PbSe0.5Te0.5 has a 0.3 eV band gap. What is the band gap of Ag6HgSiSe6? It is 1.0 eV. The accepted value for the band gap of IrSe2 is around 1.0 eV. NaInS0.5Se1.5 has a 2.48 eV band gap.